Measured properties

[measured] LaBr3 (P63/m): Ce3+ absorption energy = 4.1 eV